formula	Knoop hardness (lab-measured) [GPa]
NaCl (Fm-3m, load 1.96 N)	0.15
B13N2 (R-3m, polycrystal)	32
InAs (F-43m)	4.2